SmHfO2N's bandgap is 2.85 eV. Magnesium oxide (MgO) exhibits a bandgap of 7.8 eV. The valence and conduction bands of ErV2BiO8 are separated by approximately 2.63 eV. For CuRhO2, the bandgap is 1.9 eV.